How wide is the energy gap in ytterbium ferrite? It's about 2.1 eV. The energy gap is 2.06 eV in Bi2Pd(SeO3)4, against 1.68 eV in silver chromite. Bi0.6Dy0.4VO4 possesses an energy gap of 2.62 eV. The energy gap in KY(WO4)2 amounts to around 4.3 eV. With an energy gap of approximately 2.69 eV, PbVO2(SeO3)F is a semiconductor.